The band gap in CuIn0.88Ga0.12Se2 amounts to 1.02 eV. $E_g$(CuNb₃O₈) = 1.3 eV. CuBi(WO₄)₂ is characterized by a band gap of 1.8 eV. Consider Sr0.95Ti0.95Cu0.05O3, which has a band gap of 3.27 eV. Another example is CuScO₂, with a band gap of 3.5 eV. Cu₃TaSe₄ has a 2.35 eV band gap. CuCl has a 3.4 eV band gap. CuSbSe₂ is a semiconductor whose band gap is 1.1 eV. La₂CuSbS₅ has a wider band gap (2.06 eV) than Nb0.78Ta0.22CuO3 (1.97 eV).